CuP2H24C4N4Cl4O6 (P21/c, 293 K) | experimental | unit cell 9.41 Å³ per atom
CrI2 (Cmc21) | experimental | unit cell a = 3.915 Å, b = 7.56 Å, c = 13.553 Å, 33.43 Å³ per atom
Sn2Rh (I4/mcm) | experimental | unit cell a = 6.398 Å, c = 5.643 Å, 19.25 Å³ per atom
LiScSi2O6 (C2/c) | experimental | unit cell 11.02 Å³ per atom
Ti2FeS4 (C2/m, powder) | experimental | unit cell b = 3.428 Å
YAlCu (P-62m, polycrystal) | experimental | unit cell a = 7.042 Å, c = 4.032 Å
RbPbCO3F (P-6m2, 213 K) | experimental | unit cell a = 5.349 Å, c = 4.827 Å
FeAs2 (Pnnm) | experimental | unit cell a = 5.268 Å, b = 5.963 Å, c = 2.901 Å, 15.19 Å³ per atom